Forbidden gap
- C12A7 (Ca₁₂Al₁₄O₃₃): 7.0 eV
- calcium magnesium nitride (CaMg₂N₂): 3.2 eV
- CaMg1.42Zn0.58N2: 2.8 eV
- calcium chloride: 10.5 eV
- Ca₃Ir₄Ge₄: 0 eV
- Ca₃Ir₄Ge₁₃: 0 eV